SrY₂O₄ possesses a band gap of 6.1 eV. It takes about 3.36 eV to lift an electron across the band gap of Sr₂TiO₃F₂. Sr₂SnS₃F₂ is characterized by a band gap of approximately 3.06 eV. Ag₃Sn has no band gap: it is a metal. HfNi₂Sn is metallic, so its band gap is 0 eV. Another example is BaSnO₃, with a band gap of 3.1 eV.